LaAuSb2 is a metal (Eg = 0 eV).

Rb2Au2Cd2S4 possesses a bandgap of approximately 2.81 eV.

Gold monoselenide (AuSe) has a 0.6 eV bandgap.

AuTeI is a semiconductor whose bandgap is 0.9 eV.